What is the bandgap of Cs2WO1.3Cl4.7? It is 1.35 eV. The bandgap of Cs₂ZnGe₃Se₈ is around 2.31 eV. CsCdGdSe₃ is a semiconductor with a bandgap of 2.6 eV. With a bandgap of around 3.1 eV, cesium metavanadate is a wide-gap material.